The conduction band of CrSBr lies about 1.5 eV above its valence band. K2Zn3S4 is known to have a bandgap of approximately 3.7 eV. The bandgap of KBiP2S6 is 2.3 eV. Na2In2GeS6 (E_g = 3.17 eV) is a wide-gap material. InSb2S4Cl possesses a bandgap of around 1.8 eV. The bandgap of HfS1.81Te0.19 (0.88 eV) is narrower than that of LaS3Y (2.0 eV). How wide is the bandgap in CdS (wurtzite)? It's 2.42 eV. For KB3P2S10, E_g = 3.49 eV. Ba8Sn4S15 is a semiconductor whose bandgap is 2.31 eV.